Experiments find that BaFe2As1.42P0.58 (I4/mmm, 300 K) has a unit cell of a = 3.932 Å, c = 12.848 Å. Experiment gives H4PtC4N4O2 (C2/c, 293 K) a unit cell of 13.81 Å³ per atom. Experiments find that Ho3Sc2Ga3O12 (Ia-3d, powder, cubic garnet, 300 K) has a unit cell of a = 12.475 Å. Experiments find that KSr4B3O9 (Ama2, 295 K) has a unit cell of a = 11.038 Å, b = 11.99 Å, c = 6.885 Å, 13.40 Å³ per atom. Experiments find that H6PdC4O4 (P21/m, 293 K) has a unit cell of 11.56 Å³ per atom. Experiment gives Sr4Sn2Se9 (Pbam, 293 K) a unit cell of a = 11.973 Å, b = 16.12 Å, c = 8.594 Å, 27.64 Å³ per atom. Experiments find that H6C2N4O (P21/c) has a unit cell of 9.18 Å³ per atom. Experiments find that Ca4P7Ir8 (P21/m) has a unit cell of 16.81 Å³ per atom. Experiment gives HgF (I4/mmm) a unit cell of a = 3.66 Å, c = 10.9 Å, 18.25 Å³ per atom. Experiment gives VO2 (C2/m, nanostructure) a unit cell of a = 12.054 Å, b = 3.693 Å, c = 6.424 Å. Experiments find that Sr2MnGaO5 (Ima2) has a unit cell of a = 16.124 Å, b = 5.563 Å, c = 5.403 Å, 13.46 Å³ per atom. Experiments find that C6H6O4 (P21, 173 K) has a unit cell of a = 5.753 Å, b = 7.029 Å, c = 7.815 Å. Experiments find that Sb0.5Bi0.5SI (Pnma, 300 K) has a unit cell of a = 8.523 Å, b = 4.131 Å, c = 10.232 Å. Experiments find that BiClO (P4/nmm) has a unit cell of a = 3.887 Å, c = 7.354 Å, 18.52 Å³ per atom. Experiment gives La2CoPtO6 (P21/c, powder, 130 K) a unit cell of a = 5.574 Å, b = 5.669 Å. Experiments find that Sn3N4 (Fd-3m, powder) has a unit cell of a = 9.033 Å. Experiments find that Ni0.579Au0.421 (Fm-3m, nanostructure) has a unit cell of a = 3.77 Å. Experiment gives TiH8N2F6 (P-3m1) a unit cell of a = 5.92 Å, c = 4.702 Å, 8.39 Å³ per atom. Experiment gives KAsW2O9 (P212121, 293 K) a unit cell of a = 4.975 Å, b = 9.178 Å, c = 16.682 Å, 14.65 Å³ per atom. Experiments find that Dy5Pt2In4 (Pbam, polycrystal, 295 K) has a unit cell of c = 3.627 Å. Experiment gives MnCoSn (P63/mmc) a unit cell of a = 4.258 Å, c = 5.36 Å. Experiments find that Fe3C9S2O9 (P-1, 100 K) has a unit cell of 15.89 Å³ per atom. Experiment gives Be3N2 (Ia-3) a unit cell of a = 8.145 Å, 6.75 Å³ per atom. Experiments find that Ca3Al2Si3O12 (Ia-3d, 100 K) has a unit cell of a = 11.837 Å, 10.37 Å³ per atom.